Cu2BaSnSe3S
Band-gap energy: 1.55 eV

RbSnAsS5
Band-gap energy: 2.07 eV

Cs2Ag2SnS4
Band-gap energy: 2.72 eV

SnS1.4Se0.6
Band-gap energy: 1.65 eV

KSrCO3F
Band-gap energy: 6.36 eV

SrSn(PO4)2
Band-gap energy: 3.76 eV